{"formula": "SrAl4 (I4/mmm, 5 K): Wave vector eta of the incommensurate charge-density-wave modulation q = (0, 0, eta) in the ground state of SrAl4 with no Ba, the reference point of the Sr1-xBaxAl4 series; replacing Sr by Ba raises it", "source": "measured", "value [reciprocal lattice units (2 pi/c)]": 0.097}